When In4Br7 (R-3m) is measured, the unit cell is a = 7.577 Å, c = 46.577 Å, 35.09 Å³ per atom.
Researchers measured KCrF3 (I4/mcm, powder, tetragonal perovskite, 258 K) and found that its unit cell is a = 6.051 Å, c = 8.025 Å.
Researchers measured Sr2LiCoN2 (P42/mnm, 293 K) and found that its unit cell is a = 5.433 Å, c = 7.353 Å.
Researchers measured CsUCuSe3 (Cmcm, 153 K) and found that its unit cell is a = 4.144 Å.
When MnP2H11C3NO8 (P-1, 293 K) is measured, the unit cell is 8.97 Å³ per atom.
When C26H8Br2F14N2O4 (P-1, 100 K) is measured, the unit cell is a = 5.24 Å, b = 11.229 Å, c = 11.546 Å.
When KCa4B3O9 (Ama2, 296 K) is measured, the unit cell is a = 10.621 Å, b = 11.489 Å, c = 6.534 Å, 11.73 Å³ per atom.
Researchers measured VH10C2S2O12F6 (P21/m, 295 K) and found that its unit cell is 11.60 Å³ per atom.
When PbO (P4/nmm, 182 K) is measured, the unit cell is a = 3.963 Å, c = 5.009 Å, 19.67 Å³ per atom.
When Fe4N (Pm-3m, powder, cubic) is measured, the unit cell is a = 3.802 Å.
Researchers measured Al0.498Mn0.494Ni1.008 (Pm-3m) and found that its unit cell is a = 2.909 Å.
Researchers measured Lu2Te4O11 (C2/c, 293 K) and found that its unit cell is 13.98 Å³ per atom.
When Cr2GeC (P63/mmc, powder) is measured, the unit cell is c = 12.101 Å.
When Ho3Ga5O12 (Ia-3d, powder, 295 K) is measured, the unit cell is a = 12.282 Å.
When FeH12C2N2Cl4 (Pccn, 193 K) is measured, the unit cell is a = 7.18 Å, b = 7.18 Å, c = 19.085 Å, 11.71 Å³ per atom.
Researchers measured Tl4GeS4 (Cc) and found that its unit cell is 27.51 Å³ per atom.
Researchers measured Rh3Pb2S2 (R-3m, 293 K) and found that its unit cell is a = 5.696 Å.
Researchers measured Sr2GaO3CuSe (P4/nmm, powder) and found that its unit cell is c = 16.094 Å.
When BaLaI4 (C2/c) is measured, the unit cell is 40.71 Å³ per atom.
When Ba2B5ClO9 (Pnn2, 293 K) is measured, the unit cell is a = 11.583 Å, b = 11.636 Å, c = 6.682 Å, 13.24 Å³ per atom.
When TiNi2Sn (Fm-3m) is measured, the unit cell is a = 6.09 Å.
Researchers measured K4CuP6H8O22 (P21/c) and found that its unit cell is 12.52 Å³ per atom.
Researchers measured FeGeO3 (C2/c) and found that its unit cell is 11.36 Å³ per atom.
Researchers measured C4H10O3N14 (P-1, 236 K) and found that its unit cell is 9.37 Å³ per atom.